| Material | Band gap (eV) |
|---|---|
| lanthanum sesquioxide | 6.0 |
| Bi12TiO20 | 3.1 |
| Bi4O7 | 1.82 |
| V2PO5 | 0.48 |